The valence and conduction bands of Ba2CoO2Ag2Se2 are separated by 1.49 eV.

For AgAsS2, $E_g$ = 2.08 eV.